Experimental results

## Ba2H14Cl4O15 (C2/c, 150 K)
Experimental results
unit cell: 11.38 Å³ per atom

## C5N6O3 (Pbca, 293 K)
Experimental results
unit cell: a = 6.43 Å, b = 13.709 Å, c = 17.134 Å, 13.49 Å³ per atom

## InBr3 (C2/m)
Experimental results
unit cell: 30.33 Å³ per atom

## TmRh2Ga (Fm-3m, polycrystal)
Experimental results
unit cell: a = 6.351 Å

## Y3Pt (Pnma, powder)
Experimental results
unit cell: a = 7.101 Å, b = 9.584 Å, c = 6.454 Å

## CaCo1.7Fe0.3As2 (I4/mmm, collapsed tetragonal ThCr2Si2-type, 5.5 K)
Experimental results
unit cell: a = 3.944 Å, c = 10.35 Å

## BiSbO4 (C2/c)
Experimental results
unit cell: b = 4.878 Å

## AgBi6S9 (C2/m)
Experimental results
unit cell: 25.48 Å³ per atom